What is the band gap of YRu₄P₁₂? It has none, as it is a metal. The band gap of Y₂InSbO₇ is around 2.62 eV. Rh₃Y₇ has a band gap of 0 eV. It is a metal. It takes 2.45 eV to lift an electron across the band gap of yttrium(III) hydride (YH₃). The conduction band of yttrium(III) oxide lies 5.6 eV above its valence band. Y₃Si₅N₉O possesses a band gap of approximately 4.0 eV. YGe has no band gap: it is a metal. How wide is the band gap in BaY₂NiO₅? It's about 2.3 eV. The band gap of Y₂Ni₇ is 0 eV, as it is metallic. It takes about 2.0 eV to lift an electron across the band gap of LaS₃Y.